Values from experiment

formula, source, value [GPa]
"ReO3 (Pm-3m, powder): Bulk modulus of the high-pressure Im-3 phase of ReO3 (stable from 0.5 to 13.2 GPa), extrapolated to zero pressure from its compression data", experimental, 43
"ZrO2 (P42/nmc, nanostructure): pressure at which the tetragonal structure begins a continuous change towards cubic fluorite, at room temperature", experimental, 8
CaSe (Fm-3m): Pressure at which rock-salt (B1) CaSe transforms to the CsCl (B2) structure on compression; the transition is first order and reversible with small hysteresis, experimental, 38
"Sr(FeAs)2 (I4/mmm, 295 K): Approximate pressure at which the tetragonal to collapsed tetragonal transition of SrFe2As2 begins at room temperature: below it a and c both shrink, above it a expands and c falls rapidly", experimental, 8
Th (Fm-3m): Pressure at which fcc Th metal transforms to the body-centred tetragonal (I4/mmm) phase on compression (bct is the stable phase above it), experimental, 60
"B (R-3m, 293 K): Zero-pressure bulk modulus describing how the cell volume of alpha-boron shrinks under hydrostatic pressure up to 60 GPa at 293 K (third-order Birch-Murnaghan fit, V0 = 261.94 A^3 per hexagonal cell, K' = 3.0)", experimental, 224
"Te (P3121, trigonal Te-I, 300 K): semiconductor to semimetal transition (gap closure) within Te-I", experimental, 3.1
"Bi2Se3 (R-3m, rhombohedral alpha to monoclinic beta): alpha (R-3m) to beta (C2/m)", experimental, 10
"CeAlSi (I41md, powder, tetragonal noncentrosymmetric I41md): pressure-induced structural phase transition", experimental, 40
"HfS2 (P-3m1): Pressure of the first structural transition of layered 1T-HfS2 on compression under hydrostatic conditions, marked by the appearance of new Raman peaks", experimental, 8.2
"NbFe2 (P63/mmc): Hydrostatic (not biaxial) pressure at which ferromagnetic order vanishes in slightly Fe-rich Nb(1-y)Fe(2+y), y = 0.0156. Compression lowers the Curie temperature from about 22 K at ambient pressure; the value is a linear extrapolation to 0 K of Curie temperatures measured between about 2 and 5 GPa", experimental, 6.7
"SiNi (P213, powder): Room-temperature zero-pressure bulk modulus of NiSi in the MnP-type Pnma phase, Birch-Murnaghan fit with K0' fixed at 4 (the P213 phase has 161 GPa with K0' = 5.6)", experimental, 165